Bandgap
- Cu2CdGeS1.6Se2.4: 1.61 eV
- copper diselenide (CuSe₂): 0 eV
- CuBiSeCl₂: 1.33 eV
- copper manganese tin sulfide (Cu₂MnSnS₄): 1.59 eV